Some typical values of the energy gap are 7.5 eV for dilithium carbonate, 2.09 eV for B4.3C, 4.91 eV for calcium aluminum silicon nitride, 2.15 eV for CaCe2S4, 3.99 eV for Ca2BN2Cl, 3.36 eV for calcium bismuth titanate (CaBi4Ti4O15), 0.34 eV for calcium iridate, 0 eV for CaPtIn2, 3.6 eV for Sr2CaWO6 and 2.01 eV for Ca5As2(NH)2.